| Compound | Forbidden gap (eV) |
|---|---|
| Ga0.6In1.4Se3 | 2.09 |
| InPb | 0 |
| CuGa0.95In0.05Se2 | 1.65 |
| HgIn2Se4 | 1.45 |
| TlInTe2 | 0.86 |
| In3GaAs4 | 0.57 |
| LiInS2 | 3.57 |
| SrIr4In2Ge4 | 0.25 |
| Zn2In2S5 | 2.62 |
| InTe | 0.22 |